Band gap
- zinc iodate (Zn(IO3)2): 3.9 eV
- ZnCaOS: 3.7 eV
- Cs2ZnGe3Te8: 1.07 eV
- zinc monoselenide (ZnSe): 2.7 eV
- Cu2.09Zn1.06Ge0.95Se4: 1.31 eV
- ZnTm2S4: 3.6 eV
- CaZn2N2: 1.9 eV
- Zn2In2S5: 2.62 eV
- zinc monoantimonide (ZnSb): 0.56 eV
- Ba0.75Sr1.25ZnWO6: 3.58 eV